K2Se3 (Cmc21) by measurement -> unit cell a = 7.692 Å, b = 10.408 Å, c = 7.717 Å, 30.89 Å³ per atom
LuRh3B (Pm-3m, powder) by measurement -> unit cell a = 4.126 Å